| Compound | $E_g$ (eV) |
|---|---|
| RbCuZrS3 | 1.44 |
| RbWTaO6 | 3.8 |
| RbSmGeSe4 | 2.2 |
| Rb2Hg3Sn2S8 | 2.4 |
| Rb3Sb | 1.0 |
| RbBiS2 | 1.36 |
| RbH | 4.91 |
| RbF | 10.3 |
| RbCuTeS3 | 1.95 |
| RbTb2CuSe4 | 1.62 |